Rb4Pb(PSe4)2
Bandgap: 2.22 eV

Cd4P2Cl3
Bandgap: 2.21 eV

yttrium phosphide (YP)
Bandgap: 1.0 eV

magnesium germanium phosphide
Bandgap: 2.0 eV

ZnP2 (P41212)
Bandgap: 2.21 eV

LiEuPSe4
Bandgap: 2.0 eV